Cs2SnCl2.35Br3.65
Bandgap: 3.4 eV

MgBr₂
Bandgap: 8.2 eV

PbBiO₂Br
Bandgap: 2.47 eV

CuAlBr₄
Bandgap: 4.39 eV